Ga0.999Eu0.001N is a wide-gap material with an energy gap of 3.39 eV.

What is the energy gap of Li2EuGeS4? It is about 2.54 eV.